Values from experiment

As measured, Pu (P21/m, polycrystal, 300 K) is found to have a standard entropy of 57.1 J/(mol K).

As measured, Mg2SiO4 (Pnma, 298.15 K) is found to have a standard entropy of 95.13 J/(mol K).

As measured, Bi3Se4 (R-3m, powder, 298 K) is found to have a standard entropy of 349.5 J/(mol K).

As measured, CaNb2O6 (Pbcn, 298.15 K) is found to have a standard entropy of 167.3 J/(mol K).

PuO2 (Fm-3m, 298.15 K) was studied experimentally, and its standard entropy equals 66.12 J/(mol K).

ZnFe2O4 (Fd-3m, powder, 298.15 K) was studied experimentally, and its standard entropy equals 150.6 J/(mol K).

As measured, In0.5P0.5 (F-43m, 298 K) is found to have a standard entropy of 31.38 J/(mol K).

As measured, MgH14SO11 (P212121, powder, 298.15 K) is found to have a standard entropy of 375.6 J/(mol K).